Band gap
- ScPdSb: 0.23 eV
- ScPdGe: 0 eV
- LuPd3: 0 eV
- YbPd2Si2: 0 eV